Table 2. Bandgap of some solids
Material	$E_g$ (eV)
GdMo6S8	0
Gd2Ti2S2O5	1.88
Gd2Cl3	0.85
CaGdAlO4	4.5
Gd2Sn2O7	4.9
Cu3GdS3	1.62
Gd2FeSbO7	2.15
Gd2S3	2.55
Gd2Ti2O7	3.5
Gd2CuO4	1.41